Band gap
- Ca5Al2Sb6: 0.5 eV
- YbAl2: 0 eV
- Nb4AlC3: 0 eV
- SrAlGe: 0 eV